C14H8S2 is characterized by an energy gap of approximately 3.25 eV.

For Ba3Sc0.5In1.5O5Cu2S2, the energy gap is about 2.09 eV.